What is the energy gap of PtCoO2? It has none, as it is a metal. Ta3Pt has an energy gap of 0 eV. It is a metal. For BaPt2Sb2, the energy gap is zero. LaInPt is a metal, with no energy gap. LaPt2 is a metallic conductor, and has no energy gap. What is the energy gap of Mn3Pt? It has none, as it is a metal.